Experimental results

## BaSe (Fm-3m): Volume decrease of BaSe at its pressure-induced rock-salt (B1) to CsCl (B2) transition at 60 kbar (positive means the volume shrinks)
Experimental results
value: 13.9 %

## CoPt (P4/mmm, film, 4.2 K): Ballistic transport spin polarisation of CuPt-type (L11) CoPt at 4.2 K, 47 ± 3 %, unchanged within error from that of P4/mmm (L10) CoPt measured in the same study
Experimental results
value: 47 %

## C24H12 (P21/c): Decrease in the stacking-axis lattice constant b of beta-coronene on compression from 1.0 to 19.5 GPa, relative to its value at 1.0 GPa (positive means shorter)
Experimental results
value: 16.3 %

## Ca(FeAs)2 (I4/mmm, powder): Relative change of the tetragonal a lattice constant of Ca(Fe1-xNix)2As2 over the whole range from x = 0 to x = 1 (all Fe replaced by Ni); positive is an expansion; not linear in x, steepest between x = 0.3 and 0.5
Experimental results
value: 4 %

## ZrCoH3 (Cmcm, powder): Share of the deuterium atoms that sit on the minority 8e interstitial site with 10% of Co replaced by Ni (ZrCo0.9Ni0.1D3); down from 3.8% without Ni
Experimental results
value: 2.8 %

## NaBH4 (P42/nmc, powder, 186 K): Abrupt volume drop of NaBH4 on going from the disordered cubic phase (Fm-3m, also described as disordered F-43m) to the ordered tetragonal phase near 186 K at ambient pressure (positive means the tetragonal phase is smaller)
Experimental results
value: 0.4 %

## CuBiSeO (P4/nmm, polycrystal, 295 K): Shortening of the Bi-chalcogen distance when all the Se in BiCuSeO is replaced by S (BiCuSeO to BiCuSO; positive means shorter)
Experimental results
value: 2.1 %

## Ni (Fm-3m): Ni-Ni atomic pair distance in fcc Ni with 50 at.% Pd (Ni50Pd50), relative to the ideal distance of the undistorted average fcc lattice of that alloy; negative means shorter
Experimental results
value: -3 %

## Rb (Im-3m, 295 K): Size of the relative volume drop when bcc Rb transforms to fcc at 70 kbar and room temperature (positive means fcc is denser; uncertainty 0.8 percentage points)
Experimental results
value: 1.5 %

## ZrN (Fm-3m, film): Excess of the stress-free cubic lattice parameter of (Zr,Ti)N solid-solution coatings over Vegard's linear interpolation between ZrN and TiN (positive = larger than Vegard); lower end of the reported range of about 0.4-0.7%, Ti fractions not stated
Experimental results
value: 0.4 %

## Na2Mg(CO3)2 (R-3): Shortening of the hexagonal a axis between ambient pressure and 6 GPa of hydrostatic pressure at room temperature (positive means shorter)
Experimental results
value: 1.6 %

## SiO2 (P3121): Lengthening of one Al-O bond at a neutral Al atom on a Si site in alpha-quartz ([AlO4]0, dilute limit): the oxygen that traps the hole lies 12% farther from Al than the other three oxygens do (positive = longer). Estimated from EPR data
Experimental results
value: 12 %